It takes 1.95 eV to lift an electron across the bandgap of Ag6PS5Br.

For LaNi2P2, the bandgap is zero.